Band-gap energy
- Nb₆Sn₅: 0 eV
- SmNbO₄: 4.95 eV
- LiNbO₃: 4.0 eV
- Nb₃Te₄: 0 eV
- Nb₄Sn: 0 eV
- Nb₈Cu₂O₂₁: 1.65 eV